| Material | Bandgap (eV) |
|---|---|
| RuAs2 | 0.8 |
| In0.7Ga0.3As | 0.58 |
| AsOsZr | 0 |
| In3As1.989P1.011 | 0.7 |